Energy gap
- Cs2Ag2SnS4: 2.72 eV
- ZnCu1.6Ag0.4SnSe4: 0.95 eV
- silver(I) periodate (AgIO4): 1.69 eV
- silver(I) iodate (AgIO3): 3.4 eV